Take the band gap of Nd2Hf2O7 to be around 5.0 eV. NdCrO3 is known to have a band gap of around 3.1 eV. What is the band gap of CuNb3O8? It is 1.3 eV. The band gap in Nb0.78Ta0.22CuO3 amounts to about 1.97 eV. NbPRh is a metal, with no band gap. Nb3Au is a metallic conductor, and has no band gap. MnNb3S6 has no band gap: it is a metal. The conduction band of LiNb0.11Ta0.89O3 lies 4.01 eV above its valence band. Sr2FeNbO6 is characterized by a band gap of 2.06 eV. For Nb2N, the band gap is zero.